- Re0.5Mo0.5C (Fm-3m, rocksalt, McMillan): electron–phonon coupling constant (measured) 0.574
- Nb3Ge (Pm-3n, film, tunnelling): electron–phonon coupling constant (measured) 1.6
- Sn0.738In0.262Te (Fm-3m, McMillan): electron–phonon coupling constant (measured) 0.6782
- LaSe (Fm-3m, McMillan): electron–phonon coupling constant (measured) 0.42
- Ta0.7V0.3 (Im-3m, McMillan): electron–phonon coupling constant (measured) 0.58
- V3Si (Pm-3n, McMillan): electron–phonon coupling constant (measured) 1.03
- Hf4Ta (P63/mmc, McMillan): electron–phonon coupling constant (measured) 0.75
- Nb0.3Ta0.7 (Im-3m, McMillan): electron–phonon coupling constant (measured) 0.675